The bandgap is 1.07 eV for LaOMnAs, 4.3 eV for La₂TeO₆, 2.15 eV for LiVCuO₄, 3.2 eV for Pb₅Ge₃O₁₁, 3.24 eV for Bi₂O₂(OH)(NO₃) and 1.9 eV for Zn₂Mo₃O₈.